Ni2SnU2 is a metal (E_g = 0 eV).

The band gap of URhSi is 0 eV, as it is metallic.

UCu5 has no band gap: it is a metal.

UPtGa5 has a band gap of 0 eV. It is a metal.

UIr3 is a metal (E_g = 0 eV).

MnU6 has a band gap of 0 eV. It is a metal.